Dimagnesium silicate (Mg2SiO4) is an insulator whose energy gap is around 8.7 eV.

The energy gap in silica (SiO2) amounts to 9.0 eV.

SiZr3 is a metal, with no energy gap.

The energy gap of TaGeSi is 0 eV, as it is metallic.

Take the energy gap of SiH0.8O0.1Cl0.1 to be approximately 2.53 eV.

For trinickel silicide, the energy gap is zero.

URu2Si2 has no energy gap: it is a metal.

CaPtSi3 is metallic, so its energy gap is 0 eV.

Cadmium metasilicate's energy gap is around 5.1 eV.

Iron disilicide (FeSi2) possesses an energy gap of about 0.85 eV.